Values from experiment

Bi1.68Sb0.27S3.05 (Pnma) | lab-measured | unit cell a = 11.24 Å, b = 3.95 Å, c = 11.14 Å
ThPd (Pnma) | lab-measured | unit cell a = 7.25 Å, b = 4.57 Å, c = 5.86 Å, 24.3 Å³ per atom
C8H6CdCl2N4 (Cmcm, 223 K) | lab-measured | unit cell a = 11.74 Å, b = 11.65 Å, c = 7.55 Å, 12.3 Å³ per atom
PrMg (Pm-3m) | lab-measured | unit cell a = 3.88 Å, 29.1 Å³ per atom
ErBi2BrO4 (P4/mmm) | lab-measured | unit cell a = 3.86 Å, c = 9.14 Å, 17.0 Å³ per atom
Ce5NiGe2 (P4/nnc) | lab-measured | unit cell a = 11.76 Å, c = 6.43 Å, 27.8 Å³ per atom
K2PtF6 (P-3m1, powder, 298 K) | lab-measured | unit cell a = 5.78 Å, c = 4.63 Å
H4C3N (P21/c, 183 K) | lab-measured | unit cell 9.2 Å³ per atom
C6H7ON3S (P21/c, 293 K) | lab-measured | unit cell 10.9 Å³ per atom
Zr (P63/mmc) | lab-measured | unit cell a = 3.23 Å, c = 5.15 Å
MgB2 (P6/mmm, powder, AlB2-type hexagonal) | lab-measured | unit cell a = 3.09 Å, c = 3.52 Å
H5C3 (P-1, 2 K) | lab-measured | unit cell 7.9 Å³ per atom
C6H7O2NS (Pc, 295 K) | lab-measured | unit cell 10.4 Å³ per atom
Cu0.65Ga0.615Ge0.375S2 (I-42d) | lab-measured | unit cell a = 5.32 Å, c = 10.18 Å
LiB3O5 (Pna21, 248 K) | lab-measured | unit cell a = 8.46 Å, b = 7.38 Å, c = 5.17 Å, 9.0 Å³ per atom
KCr2AgO7 (Pnma) | lab-measured | unit cell a = 15.18 Å, b = 6.01 Å, c = 7.41 Å, 15.4 Å³ per atom